Researchers measured CuAgS (Cmc21, powder, 295 to 361 K) and found that its linear thermal expansion coefficient is 8.67 10⁻⁶/K.
Researchers measured CrTe (P63/mmc, 280 to 340 K) and found that its linear thermal expansion coefficient is -9.6 10⁻⁶/K.
When FeAl2O4 (Fd-3m, 295 K) is measured, the linear thermal expansion coefficient is 5.2 10⁻⁶/K.
When NiH2SO5 (C2/c, along b, 293 K) is measured, the linear thermal expansion coefficient is -7.9 10⁻⁶/K.
Researchers measured ScHO2 (Pnma, 295 to 700 K) and found that its linear thermal expansion coefficient is 10.4 10⁻⁶/K.
When Li2Si2O5 (Ccc2, powder, along c, 298 to 673 K) is measured, the linear thermal expansion coefficient is 8.3 10⁻⁶/K.
Researchers measured CsPbBr3 (Pnma, 295 K) and found that its linear thermal expansion coefficient is 37.7 10⁻⁶/K.
When HfTa4C5 (Fm-3m, 97.7% dense, 298 to 2273 K) is measured, the linear thermal expansion coefficient is 7.24 10⁻⁶/K.
Researchers measured Hf2SeC (P63/mmc, polycrystal, in the basal plane, 295 to 873 K) and found that its linear thermal expansion coefficient is 9.73 10⁻⁶/K.
When Ti2AlC (P63/mmc, polycrystal, 298 to 1573 K) is measured, the linear thermal expansion coefficient is 8.2 10⁻⁶/K.
Researchers measured MgSiO3 (Pbca, along b, 293 K) and found that its linear thermal expansion coefficient is 5.5 10⁻⁶/K.